How wide is the band gap in Ni(HO)2? It's approximately 3.5 eV.

How wide is the band gap in H4Pb3C4Br4O4? It's 3.71 eV.

Consider U3F12(H2O), which has a band gap of approximately 3.8 eV.

The conduction band of C24H26N2O2S2 lies approximately 2.74 eV above its valence band.

The band gap of Mg2Ge0.8Si0.2 (0.71 eV) is narrower than that of Tl2HgGeSe4 (1.28 eV).

NaGe3P3 and ZnGeGaN3 have band gaps of 2.06 and 3.03 eV, respectively.

It takes about 3.51 eV to lift an electron across the band gap of Li2Ga2GeS6.

BaCu2Ge0.3Sn0.7Se4 exhibits a band gap of 1.57 eV.